Zn3Ta2O8 has a 4.5 eV bandgap.

The conduction band of Pr3IrO7 lies around 0.5 eV above its valence band.

AgSbO3 (ilmenite) possesses a bandgap of 2.4 eV.

It takes 2.4 eV to lift an electron across the bandgap of Cs2HgSe2(H2O)2.

The conduction band of bismuthyl bromide lies 2.75 eV above its valence band.

With a bandgap of approximately 3.52 eV, Ba2ZnTeO6 is a wide-gap material.